Table 1. Band-gap energy of some solids
Material	E_g (eV)
MgTa2O6	4.28
Mg(ScSe2)2	2.3
CaMg2AlN3	3.54
LiMgN	3.3
Mg3Sb1.4Bi0.6	0.27
Cu2MgSn3S8	1.65